The band gap of BiSnSbO₆ is approximately 2.83 eV. $E_g$(Li₃Sb (hexagonal)) = 1.0 eV. SbSBr is characterized by a band gap of about 2.22 eV. BaGa₂Sb₂ is known to have a band gap of approximately 0.35 eV.